Forbidden gap
- RbSb: 0.88 eV
- Rb2InP2S7: 3.23 eV
- RbF: 10.3 eV
- Rb2Cd(SeO3)2: 4.75 eV
- Rb4GeP4Se12: 2.0 eV
- Bi2Rb: 0 eV